YMoB4 (E_g = 0.28 eV) is a narrow-gap material. Sr2FeMoO6 is metallic, so its gap is 0 eV. Mo has no gap: it is a metal. K0.3MoO3 is a narrow-gap material whose gap is 0.15 eV. MoSe2 is a semiconductor. Its gap is 1.1 eV. Mo4P3 is a metal (E_g = 0 eV). TbMo6Se8 is a metallic conductor, and has no gap. For Mo8P5, the gap is zero. The gap of CaMo6S8 is 0 eV, as it is metallic. Ga2Mo2C has no gap: it is a metal.